Sr₃Sc₂Ag₂Se₂O₅ is a semiconductor. Its band gap is around 2.4 eV.

Lu0.5Pr0.5VO4 is a wide-gap material whose band gap is about 3.21 eV.

HoMnO₃ (E_g = 1.35 eV) is a semiconductor.

Cs₂LiVO₄ is a wide-gap material. Its band gap is 3.7 eV.